Energy gap
- CdTm2S4: 2.4 eV
- Ag2HgSnS4: 1.38 eV
- Ba2FeSbS5: 0.95 eV
- lutetium sesquisulfide (Lu2S3): 3.18 eV
- MnTa4S8: 0 eV
- KCu4S2Te: 0 eV
- dithallium pentasulfide: 1.5 eV
- RuS1.95: 1.36 eV
- ErMo6S8: 0 eV
- Cu2Sn0.5Si0.5S3: 1.4 eV